NaLiZnS2 has a 3.41 eV energy gap.

Ga4Pb4GeS12 has an energy gap of around 2.35 eV.

Bismuth sulfide chloride is known to have an energy gap of 1.89 eV.

The energy gap of iron silicon sulfide (Fe2SiS4) is 1.54 eV.

Going from CdSc2S4 to Y6Si2.5S14, the energy gap rises from 2.3 eV to 2.4 eV.

BaCu2S2 is a semiconductor. Its energy gap is approximately 2.3 eV.

Ce3I(SiS4)2 is a semiconductor. Its energy gap is about 2.92 eV.

It takes about 1.38 eV to lift an electron across the energy gap of In2FeS4.

Mn2Ga2S5 has a 1.58 eV energy gap.